Reported measurements

## InBr (Cmcm, give or take 0.08, at room temperature, by solid-state NMR, on a powder, for In)
Measured results
field gradient asymmetry: 0.58

## BaCO3 (Pnma, by nuclear magnetic resonance, for Ba)
Measured results
field gradient asymmetry: 0.33

## Te (P3121, at 4.2 K, by Mössbauer spectroscopy, on a single crystal, for Te)
Measured results
field gradient asymmetry: 0.64

## K2MoO4 (C2/m, by magic-angle-spinning NMR, on a powder, for Mo)
Measured results
field gradient asymmetry: 0.65

## SiO2 (P41212, for O)
Measured results
field gradient asymmetry: 0.125

## KHCO3 (P21/c, by nuclear magnetic resonance, for K)
Measured results
field gradient asymmetry: 0.24

## MoS2 (P63/mmc, by magic-angle-spinning NMR, on a powder, for Mo)
Measured results
field gradient asymmetry: 0.01